Table 2. Band-gap energy of some solids
Material	Eg (eV)
Ca₅As₂(NH)₂	2.01
Ca₅Al₂Sb₆	0.5